Some typical values of the band gap are 1.4 eV for C₂₆H₁₆, 4.4 eV for CaTa₄O₁₁, 0 eV for CaIr₂ and 3.76 eV for Ca0.95Mn0.05MoO4.